| Material | E_g (eV) |
|---|---|
| AgBiI4 | 1.72 |
| AgIO4 | 1.69 |
| K2TeI6 | 1.38 |
| TlI | 2.8 |
| Hg3Te2I2 | 1.93 |
| Rb2TeI6 | 1.43 |
| LuI3 | 4.2 |
| Pb2.8SBr1.8I1.9 | 2.29 |
| Pb5S2I6 | 1.8 |
| LiIn(IO3)4 | 4.27 |